| Crystal | Gap (eV) |
|---|---|
| Ca0.999Eu0.001MgSi2O6 | 7.9 |
| Mg2Ge0.2Si0.8 | 0.79 |
| Zn0.4Mg0.6WO4 | 4.76 |
| MgY₂S₄ | 2.38 |
| Mg₂SnS₄ | 2.05 |
| lithium magnesium nitride | 3.3 |
| MgTi(NiSb)₂ | 0.22 |
| barium magnesium fluoride (BaMgF₄) | 9.5 |
| strontium magnesium molybdenum oxide | 2.7 |
| magnesium telluride | 3.5 |